Values from experiment

composition	value (lab-measured) [1/TPa]
BaTiO3 (P4mm, powder, along a, 290 K): Linear compressibility of tetragonal BaTiO3 along the a axis, -(1/a)da/dP, median over the tetragonal range (0 to about 2.6 GPa) at 290 K; positive means the axis shortens under hydrostatic pressure (the source's two equal principal axes X2 and X3)	1.85
Li2CO3 (C2/c, powder): Linear compressibility along the a axis under hydrostatic pressure (not biaxial strain), over a 7 GPa range; the negative sign means that the crystal lengthens along a as pressure rises	-3.18
Si (Fd-3m, 295 K): piezoresistance coefficient π12 (relative change of the resistivity along [100] per unit of tensile stress along [010]; positive means that it rises) of n-type silicon with 4e16 donors per cm3, at room temperature	430